The valence and conduction bands of cadmium aluminum sulfide are separated by 4.2 eV. Th3Al2 is a metallic conductor, and has no band gap. VAl(TeO4)2 (Eg = 2.9 eV) is a semiconductor. NpAl2 is a metallic conductor, and has no band gap. UCoAl has no band gap: it is a metal. What is the band gap of Cu4Al3? It has none, as it is a metal.